Reported measurements

[measured] ScCoGa (P63/mmc): unit cell = a = 5.138 Å